When Ca2AsH4F13 (P4322) is measured, the unit cell is a = 7.15 Å, c = 17.55 Å, 11.2 Å³ per atom.
Researchers measured Sc3CoC4 (Immm, powder, orthorhombic high-temperature phase) and found that its unit cell is a = 3.4 Å, b = 4.37 Å, c = 11.99 Å.
Researchers measured Fe3Ge (Im-3m, 295 K) and found that its unit cell is a = 2.9 Å.
Researchers measured KSrVO4 (Pnma) and found that its unit cell is a = 7.4 Å, b = 5.81 Å, c = 9.96 Å, 15.3 Å³ per atom.
Researchers measured Cr3B4 (Immm) and found that its unit cell is a = 2.95 Å, b = 2.99 Å, c = 13.02 Å, 8.2 Å³ per atom.
When Ba5Ta4O15 (P-3m1, powder, 298 K) is measured, the unit cell is a = 5.79 Å, c = 11.82 Å.
Researchers measured ZrFe2 (Fd-3m) and found that its unit cell is a = 7.06 Å.
Researchers measured BaAl2Si2 (Pnma, 298 K) and found that its unit cell is a = 10.07 Å, b = 4.23 Å, c = 10.87 Å, 23.2 Å³ per atom.
Researchers measured Bi2Te (P-3m1, powder) and found that its unit cell is a = 4.47 Å.
Researchers measured C10H8Cl2F2N2Pt (P-1, 150 K) and found that its unit cell is 11.9 Å³ per atom.
Researchers measured Sr2InReO6 (P21/c, powder, 295 K) and found that its unit cell is a = 5.7 Å, b = 5.71 Å.
When LiPd (P-6m2) is measured, the unit cell is a = 2.77 Å, c = 4.13 Å, 13.7 Å³ per atom.